Band gap
- NaSn0.5Fe0.5S2: 1.5 eV
- PbSnF4: 3.5 eV
- Ni3Sn: 0 eV
- CdSnO3: 3.0 eV
- USnAu: 0 eV
- Tl2SnHgSe4: 1.26 eV
- Cs2SnCl4.86Br1.14: 4.03 eV
- CdTl2SnSe4: 1.39 eV
- CsSnCl3: 2.8 eV
- Ba2SnS3F2: 3.21 eV